InGaZnO4 exhibits a band gap of 3.5 eV. Going from Bi2Mo3O12 to PbTa4O11, the band gap rises from 2.88 eV to 3.8 eV. TbTaO4 is characterized by a band gap of approximately 4.0 eV. The band gap of ThO2 is approximately 5.75 eV. The accepted value for the band gap of Bi0.6Dy0.4VO4 is approximately 2.62 eV.